It takes about 1.95 eV to lift an electron across the band gap of mercury gallium selenide (HgGa₂Se₄). YbMo₆Se₈ is a metallic conductor, and has no band gap. E_g(Cu₂CeSe₃) = 0.22 eV. Consider iron diselenide (FeSe₂), which has a band gap of approximately 0.9 eV. Hg₃Se₂Cl₂ possesses a band gap of 3.2 eV. Cu2.06Zn1.02Ge0.57Si0.41Se4's band gap is about 1.54 eV. Se (hexagonal) has a wider band gap (1.8 eV) than Cu2ZnSnS1.84Se2.16 (1.27 eV). With a band gap of 1.7 eV, Gd₂SnSe₅ is a semiconductor. The valence and conduction bands of Na₂GeSe₃ are separated by 2.6 eV.